Laboratory data

compound, source, value [1e-4 emu/g]
"CdS (F-43m, nanostructure, 295 K): Room-temperature (not low-temperature) saturation magnetization per gram of weakly ferromagnetic zinc blende CdS nanoparticles with 7.5 at.% Ni; the undoped particles are diamagnetic", measured, 931.2